Q: What electron mass has been measured for Ge (Fd-3m, a conductivity mass)?
A: 0.12 mₑ.

Task: give the experimental result for AgBr (Fm-3m, a polaron mass, not the bare band mass, by cyclotron resonance).
Answer: electron mass 0.282 mₑ

Q: What electron mass has been measured for RbI (Fm-3m, the bare band mass, the polaron's being 0.72)?
A: 0.365 mₑ.